How wide is the band gap in FeAsS? It's approximately 0.78 eV.

How wide is the band gap in Ba₂FeSbS₅? It's 0.95 eV.

Fe₃Sc₂Si₅ is metallic, so its band gap is 0 eV.

The band gap of FeB₄ is 0 eV, as it is metallic.

$E_g$(NdFeO₃) = 2.06 eV.

What is the band gap of Fe₂P? It has none, as it is a metal.

FeAs is a metal ($E_g$ = 0 eV).

For FeB, the band gap is zero.

FeGa2.724Al0.276 is characterized by a band gap of 0.42 eV.

For CeFe₂Al₁₀, $E_g$ = 0.06 eV.